{"formula": "Mn0.8Fe0.2Ge0.6 (P63/mcm)", "source": "measured", "saturation moment per atom [μB]": 1.312}
{"formula": "CoNi3 (Fm-3m)", "source": "measured", "saturation moment per atom [μB]": 0.9625}
{"formula": "EuAl4 (I4/mmm, tetragonal BaAl4-type, 2 K)", "source": "measured", "saturation moment per atom [μB]": 1.36}
{"formula": "Tb (P63/mmc)", "source": "measured", "saturation moment per atom [μB]": 9.34}